Table 5. Bandgap of some solids
Material	$E_g$ (eV)
copper manganese tin sulfide	1.59
Eu2MnGe2S6O	2.34
manganese silicide	0
manganese phosphorus trisulfide	3.0
TbMn2O5	1.4
manganese selenide	2.5
Mn15Si26	0.7
NiMn	0
Mn4Ta2O9	3.5
Mn3Pt	0